## Zr (P63/mmc, polycrystal, 1150 K): Electrical resistivity of bcc (beta) Zr at 1150 K, just above the hcp-to-bcc transformation, down from 132.6e-8 Ohm m for hcp Zr at 1137 K (not corrected for thermal expansion)
Measured results
value: 111.1 1e-8 Ohm m

## Li (Im-3m, polycrystal, 303 K): Resistivity of bcc Li at 303 K under 2.94 GPa of hydrostatic pressure, up from 9.81e-8 Ohm m at 0.245 GPa
Measured results
value: 11.39 1e-8 Ohm m

## Li (Im-3m, polycrystal, 273 K): Resistivity of bcc Li at 273 K under 1.176 GPa of hydrostatic pressure, up from 8.55e-8 Ohm m at zero pressure
Measured results
value: 9.06 1e-8 Ohm m